The band gap is 1.0 eV for LaMnPO, 3.1 eV for LaOCuS, 3.14 eV for SrLa₂Ti₃O₁₀, 0 eV for La₂NiGe₃, 0 eV for LaPd₂Sb₂, 0 eV for LaC₂, 0 eV for La₃Pd₅Si, 0 eV for LaGe, 1.4 eV for La₂MnNiO₆ and 0 eV for LaMg₃.